Some typical values of the energy gap are 0 eV for YV2Al20, 0.07 eV for YRuO3, 2.26 eV for MgY6Si2S14, 0 eV for Y2I2C2, 0 eV for Y3Ir, 3.6 eV for Y4S3(Si2O7), 4.9 eV for BaYSi4N7, 7.5 eV for Cs2LiYCl6, 2.06 eV for Y4GaSbS9 and 2.2 eV for Y2Ta2O5N2.